For Li2IrO3, $E_g$ = 0.34 eV. Li2In2SiS6 is a wide-gap material. Its gap is 3.61 eV.